NH4Zn2BO3Cl2 possesses a band gap of 6.53 eV. The conduction band of SrSiN2 lies approximately 4.2 eV above its valence band.